The bandgap of GeS₂ is about 3.4 eV. Cd₄GeSe₆ is known to have a bandgap of approximately 1.77 eV. For GePt, the bandgap is zero. Ag₂In₂GeSe₆ possesses a bandgap of 1.55 eV.